compound & method & elastic constant C12 [GPa] \\
\hline
MgCO3 (R-3c) & experiment & 82.9 \\
PbTiO3 (P4mm) & experiment & 101 \\
Zr(WO4)2 (P213, 0 K) & experiment & 75.5 \\
C (Fd-3m, 295 K) & experiment & 126.6 \\
CeO2 (Fm-3m) & experiment & 105 \\
CH4N2S (Pnma, 293 K) & experiment & 2.4 \\
InN (P63mc, film) & experiment & 109 \\
Bi (R-3m, 295 K) & experiment & 24.42 \\
MnTe (F-43m) & experiment & 31 \\
Al2O3 (R-3c, 300 K) & experiment & 163.6 \\
Li (Im-3m, 298 K) & experiment & 11.2 \\
HoNi2B2C (I4/mmm, 77 K) & experiment & 165.3 \\
ZrC0.94 (Fm-3m) & experiment & 98.7 \\
Y (P63/mmc) & experiment & 29 \\
SrF2 (Fm-3m) & experiment & 45 \\
C0.9975B0.0025 (Fd-3m, doped, diamond) & experiment & 122 \\
CdF2 (Fm-3m) & experiment & 66.74 \\
NaF (Fm-3m) & experiment & 23.8 \\
AgGaS2 (I-42d) & experiment & 56 \\
MgF2 (P42/mnm, 300 K) & experiment & 90.03 \\